C4H19Cs19Hg7N4Se19 possesses a bandgap of about 2.1 eV.

For plutonium monocarbide, the bandgap is zero.

For CdHgC4(SN)4, the bandgap is 3.27 eV.

Lutetium sesquicarbide (Lu2C3) is metallic, so its bandgap is 0 eV.

$E_g$(C22H14 (P-1)) = 1.78 eV.

The bandgap of potassium graphite is 0 eV, as it is metallic.